With a band gap of about 1.65 eV, Nb₈Cu₂O₂₁ is a semiconductor. How wide is the band gap in sodium trioxovanadate(V)? It's 3.1 eV. Sr₂ZnTeO₆ is a wide-gap material. Its band gap is 4.14 eV. Magnesium metaniobate (MgNb₂O₆) possesses a band gap of around 4.2 eV. The band gap in BaTi(PO₄)₂ amounts to approximately 3.8 eV. The conduction band of silver orthomolybdate lies 3.38 eV above its valence band.